Co0.6Zn0.4Fe2O4's band gap is 1.32 eV.

Iron digermanide (FeGe2) is a metallic conductor, and has no band gap.

PtFe is metallic, so its band gap is 0 eV.

Consider K2Fe4O7, which has a band gap of approximately 1.44 eV.

Take the band gap of iron orthovanadate to be around 2.1 eV.

What is the band gap of LaFePO? It has none, as it is a metal.